Values from experiment

TiO2 (P42/mnm, nanostructure): Photoluminescence peak energy of nanocrystalline rutile TiO2 alloyed with 8 wt% Ni, shifted down from 3.03 eV in the undoped powder; the authors attribute the red shift to a Ni trapping level inside the band gap | experimental | value 2.71 eV
InSb (F-43m): Bowing parameter c of the direct (Gamma) band gap of AlxIn1-xSb at room temperature, fitted for x = 0 to 0.52, in Eg(x) = (1-x)Eg(InSb) + x Eg(AlSb) - c x(1-x), with Eg(InSb) = 0.175 eV and the AlSb direct gap fixed at 2.300 eV; positive c means the gap lies below the linear interpolation | experimental | value 0.32 eV
YVO4 (I41/a): Band gap with all Y replaced by Lu (x = 1, scheelite-type LuVO4), measured at about 8 GPa just above the zircon-to-scheelite transition; the gap itself under pressure, not a shift and not an ambient-pressure value | experimental | value 2.94 eV
InCuTe2 (I-42d, 80 K): Band-gap bowing parameter b of CuAlxIn1-xTe2 at 80 K over x = 0 to 1, the x^2 coefficient in Eg = 1.00 + 0.74x + b x^2 eV (positive means the gap lies below the straight line between CuInTe2 and CuAlTe2) | experimental | value 0.44 eV
NaH (Fm-3m): Photon energy of the optical absorption maximum of the F centre (a hydrogen vacancy holding one electron, neutral) in NaH; an absolute transition energy of the defect, not a shift of the band gap | experimental | value 3.22 eV
CuSbS2 (Pnma, nanostructure): Indirect optical gap of CuSbS2 platelets thinned to 1-5 nm, lower than the 1.51 eV of platelets 25-50 nm thick in the same study (the value is the gap itself, not the shift) | experimental | value 1.44 eV
GaN (P63mc, 4 K): Photon energy of the zero-phonon photoluminescence line of the deep Au centre inside the band gap of Au-implanted wurtzite GaN at 4 K (an in-gap emission, not the band gap; assigned to one Au atom by radiotracer decay) | experimental | value 1.751 eV
AlNi (Pm-3m): Approximate binding energy between a dilute In solute on an Al site and a neighbouring Ni vacancy in B2 NiAl (positive means attraction), quoted from Bai and Collins's 1999 measurement | experimental | value 0.2 eV
TiO2 (Pbca, nanostructure): Band gap of TiO2 in the anatase structure (the gap itself, not a difference), lower than the 3.26 eV of brookite (Pbca) in the same study | experimental | value 3.05 eV
AlCuSe2 (I-42d, film): Activation energy (height above the valence band) of the acceptor in the Zn-related donor-acceptor pair emission at 2.51 eV in lightly Zn-doped CuAlSe2 | experimental | value 0.23 eV
AlCuS2 (I-42d, film): Smaller of the two measured sub-band gaps between the Sn-induced intermediate band and the host's band edges in Sn-doped CuAlS2 (a positive transition energy, not a shift). The Sn nominally replaces Al, not Cu; the paper's films have 2 and 4% of Al replaced, and the abstract doesn't say which gave this value | experimental | value 1.31 eV
Ba5Nb4O15 (P-3m1, polycrystal, 83.78% dense): Activation energy of grain-interior ionic conduction in wet air (350-550 degC) with a nominal 0.5 mol% Zr substituted for Nb; lower than the 0.77 eV of the undoped ceramic | experimental | value 0.53 eV
Si (Fd-3m): Height above the valence-band maximum of the dominant hole trap in p-type Si under a sputtered Nb contact, which the authors assign to a Nb point defect, presumably substitutional (±0.012 eV; 7e13 to 5e14 traps per cm3) | experimental | value 0.556 eV
Te2Mo (P63/mmc, film, 1 layer): Energy of the valence band top at K minus that at Gamma in monolayer MoTe2 (positive means K lies higher) | experimental | value 0.615 eV
C (Fd-3m): Depth of the (-/0) acceptor level of dilute substitutional Ni in diamond below the conduction band minimum (positive means below), from its photoionisation threshold; uncertainty 0.03 eV | experimental | value 2.49 eV